| Crystal | Eg (eV) |
|---|---|
| Ta2C | 0 |
| TaGe1.5Si0.5 | 0 |
| Ta | 0 |
| TaSe3 | 0 |
| RbNdTa2O7 | 4.54 |
| Cd2Ta2O7 | 3.35 |